Measured properties

- Na2CO3 (C2/m, 295 K): bulk modulus (measured) 41 GPa
- CaCuO2 (P4/mmm): bulk modulus (measured) 96 GPa
- Ba2MgSi2O7 (C2/c): bulk modulus (measured) 85 GPa
- Mg3Sb2 (P-3m1, powder, trigonal CaAl2Si2-type, 300 K): bulk modulus (measured) 38 GPa
- LiH (Fm-3m): bulk modulus (measured) 33.7 GPa
- TiMnO3 (R3c, powder, 300 K): bulk modulus (measured) 179 GPa
- MgZn2 (P63/mmc): bulk modulus (measured) 60.2 GPa
- Fe3C (Pnma, polycrystal, 98% dense, 295 K): bulk modulus (measured) 159 GPa
- Mo0.523Ti0.467C0.010 (Im-3m, 295 K): bulk modulus (measured) 172 GPa
- GeV4S8 (F-43m, give or take 4, at room temperature, by x-ray diffraction under pressure, on a powder): bulk modulus (measured) 105 GPa
- KAlSiO4 (P63, powder): bulk modulus (measured) 58.6 GPa
- Ag (Fm-3m, 300 K): bulk modulus (measured) 104 GPa
- InSe (R3m, the Reuss average, a lower bound, from the elastic constants): bulk modulus (measured) 34.6 GPa
- AlSb (F-43m): bulk modulus (measured) 58.2 GPa
- Zn0.79Be0.21Te (F-43m, zincblende): bulk modulus (measured) 52.54 GPa
- NaI (Fm-3m): bulk modulus (measured) 15.95 GPa
- Co4Ta2O9 (P-3c1): bulk modulus (measured) 170.6 GPa
- BPO4 (I-4, powder): bulk modulus (measured) 56 GPa
- C14H10 (P21/c, 295 K): bulk modulus (measured) 8.4 GPa
- RuB (P-6m2, powder): bulk modulus (measured) 261 GPa
- Ca5P3O13H (P63/m, powder): bulk modulus (measured) 97.5 GPa
- RbF (Fm-3m): bulk modulus (measured) 28 GPa
- Mg0.90Fe0.10O (Fm-3m, 300 K): bulk modulus (measured) 159 GPa
- Ca2C3 (C2/m, powder, monoclinic C2/m): bulk modulus (measured) 84 GPa
- NiCr2O4 (I41/amd, powder, 300 K): bulk modulus (measured) 183 GPa
- KNaNb2O6 (Amm2, 98% dense): bulk modulus (measured) 120.3 GPa
- AgGaO2 (R-3m, powder, delafossite): bulk modulus (measured) 172 GPa
- Ti3AlC2 (P63/mmc, 295 K): bulk modulus (measured) 165 GPa
- ZnO2 (Pa-3, nanostructure): bulk modulus (measured) 174 GPa
- RuN2 (Pnnm): bulk modulus (measured) 330 GPa
- ThO2 (Fm-3m, 298 K): bulk modulus (measured) 193 GPa
- EuWO4 (I41/a, powder): bulk modulus (measured) 65 GPa